The band-gap energy is 1.26 eV for Eu4O4Se3 and 0.25 eV for Pb0.97Ge0.03Se.